Table 7. Band gap of some solids
Material	E_g (eV)
elemental iodine (I)	1.3
InI₃ (P21/c)	2.71
In1.2Ga0.8HgSe4	1.79
Ba₄In₈Sb₁₆	0.1
LaRhIn₅	0
indium antimonide	0.17